Table 3. Band gap of some solids
Material	Eg (eV)
ZrSnS3	1.16
Zr75Rh25	0
Zr2Co	0
BaHf0.331Zr0.669S3	1.88